Reported measurements

| compound | value [fraction of Ce replaced by Lu], measured |
|---|---|
| CeO2 (Fm-3m, powder): Largest Lu content x at which Ce(1-x)Lu(x)O(2-x/2) fired in air at 1373 K stays a single fluorite phase at room temperature; with more Lu a cubic sesquioxide-type phase separates out | 0.4 |